Energy gap
- ThO2: 5.75 eV
- GaTaO4: 4.61 eV
- Ca4Bi6O13: 2.82 eV
- Sb5O7I: 3.3 eV
- MgGeO3: 5.68 eV
- ThTeO: 1.45 eV
- Sr2NiTeO6: 3.71 eV
- TiOF2: 2.97 eV
- RuO2: 0 eV
- Ag5IO6: 1.4 eV